{"formula": "SmSeClO3 (Pnma)", "source": "experimental", "unit cell": "a = 7.3 Å, b = 7.079 Å, c = 8.956 Å"}
{"formula": "C2H2N2O (Pnma, 293 K)", "source": "experimental", "unit cell": "a = 8.519 Å, b = 5.427 Å, c = 7.235 Å"}
{"formula": "LiLa2NbO6 (P21/c, powder, 3.5 K)", "source": "experimental", "unit cell": "a = 5.603 Å, b = 5.763 Å"}
{"formula": "K2V3O8 (P4bm, fresnoite structure, tetragonal, 300 K)", "source": "experimental", "unit cell": "a = 8.87 Å, c = 5.2 Å"}
{"formula": "Lu3Ru2Ge3 (Cmcm)", "source": "experimental", "unit cell": "a = 4.205 Å, b = 10.561 Å, c = 13.639 Å"}
{"formula": "C4H5IN2O (P-1, 293 K)", "source": "experimental", "unit cell": "a = 6.526 Å, b = 7.349 Å, c = 7.64 Å"}
{"formula": "Dy(HO)3 (P63/m)", "source": "experimental", "unit cell": "a = 6.286 Å, c = 3.577 Å"}
{"formula": "BaN2 (C2/c, powder, 298 K)", "source": "experimental", "unit cell": "a = 7.161 Å, b = 4.378 Å, c = 7.219 Å"}
{"formula": "Yb2Zn17 (R-3m)", "source": "experimental", "unit cell": "a = 9.034 Å, c = 13.213 Å, 16.38 Å³ per atom"}
{"formula": "Li2TeO4 (P4122)", "source": "experimental", "unit cell": "a = 6.045 Å, c = 8.29 Å, 10.82 Å³ per atom"}
{"formula": "KPH2SO3 (Cm, 293 K)", "source": "experimental", "unit cell": "14.40 Å³ per atom"}
{"formula": "Hg2CN2Cl2 (P21/c)", "source": "experimental", "unit cell": "19.75 Å³ per atom"}